With a band gap of 2.56 eV, Rb2Sn4S9 is a semiconductor. The band gap is 2.2 eV in K3Sm(AsS4)2, against 1.65 eV in SnS1.4Se0.6. Sr2MnGe2OS6 is a wide-gap material with a band gap of around 3.2 eV. How wide is the band gap in Cu6PS5Cl? It's 2.22 eV. Cd4SiS6's band gap is 2.75 eV.